Ti0.9688V0.0312O2 (E_g = 3.22 eV) is a wide-gap material. V5Ge3 is a metallic conductor, and has no bandgap.